Band gap
- AgBi(PSe3)2: 1.4 eV
- BaSe3: 1.6 eV